compound, source, value [meV/K]
"HfS1.6Se0.4 (P-3m1): temperature coefficient of the band gap, 140-300 K", lab-measured, -0.66